BiSI
Forbidden gap: 1.63 eV

SrIBr
Forbidden gap: 5.7 eV

TlPbI3
Forbidden gap: 2.3 eV

CsIO2F2
Forbidden gap: 4.5 eV

HgI
Forbidden gap: 2.37 eV

I
Forbidden gap: 1.3 eV